InPb
Energy gap: 0 eV

Li2In2SiSe6
Energy gap: 2.54 eV

InGaZn9O12
Energy gap: 3.02 eV

indium oxide (In2O3)
Energy gap: 2.8 eV